Reported measurements

- Hg2Ru2O7 (Fd-3m, powder, cubic pyrochlore, 300 K): unit cell (lab-measured) a = 10.2 Å
- Li3CeBi2 (P-3m1): unit cell (lab-measured) a = 4.68 Å, c = 7.48 Å
- Rh2Ir (Fm-3m): unit cell (lab-measured) a = 3.81 Å
- TiClO (Pmmn): unit cell (lab-measured) a = 3.36 Å, b = 3.79 Å, c = 8.04 Å, 17.1 Å³ per atom
- PrCd (Pm-3m): unit cell (lab-measured) a = 3.82 Å, 27.9 Å³ per atom
- Al4B2O9 (C2/m, 293 K): unit cell (lab-measured) 10.3 Å³ per atom
- Ni2Si (Pnma, powder): unit cell (lab-measured) b = 3.73 Å
- Ta2C (P-3m1): unit cell (lab-measured) a = 3.1 Å, c = 4.94 Å
- Zr2Cu (I4/mmm, powder): unit cell (lab-measured) a = 3.22 Å, c = 11.18 Å
- FeH30C6N4O3F7 (P-1, 295 K): unit cell (lab-measured) 8.2 Å³ per atom
- Ba4Bi3 (I-43d): unit cell (lab-measured) a = 10.55 Å
- Co (Fm-3m, powder, face-centred cubic, 300 K): unit cell (lab-measured) a = 3.55 Å
- Ni3Pb2S2 (R-3m): unit cell (lab-measured) a = 5.58 Å, c = 13.66 Å, 17.5 Å³ per atom
- MnBi2Te4 (R-3m): unit cell (lab-measured) a = 4.33 Å, c = 40.93 Å
- Co0.9Ni0.1Zr2 (I4/mcm, 303 K): unit cell (lab-measured) a = 6.38 Å, c = 5.47 Å
- C3H5N9O12 (P21, 296 K): unit cell (lab-measured) 10.4 Å³ per atom